As measured, Zr7Ni10 (Pbca) is found to have a unit cell of a = 9.21 Å, b = 9.32 Å, c = 12.5 Å, 15.8 Å³ per atom.
As measured, Cu2CoSnS3Se (I-42m, stannite) is found to have a unit cell of a = 5.47 Å, c = 10.93 Å.
As measured, Zr3V2Al4 (P63/mmc, 295 K) is found to have a unit cell of a = 5.32 Å, c = 8.67 Å.
LiNbO3 (R3c, 293 K) was studied experimentally, and its unit cell equals a = 5.15 Å, c = 13.87 Å, 10.6 Å³ per atom.